It takes 0.4 eV to lift an electron across the forbidden gap of FeGa2.634Al0.366. What is the forbidden gap of Al2La? It has none, as it is a metal.